Take the band gap of Li0.1Zn0.9Ge1.1Ga0.9N3 to be approximately 3.1 eV. What is the band gap of IrZn2? It has none, as it is a metal.